Table 5. Bandgap of some solids
Material	E_g (eV)
Cu2BaSnSe4	1.72
CuTe2	0
Rb1.54Cu0.77Ti7.23O16	2.35
UAgCu4	0
Na3Cu4S4	0
CuPS3	2.2
Cu2CeSe3	0.22
Cu	0
Cu2V2O7	2.2
BaSr2Sc2Cu2S2O5	3.21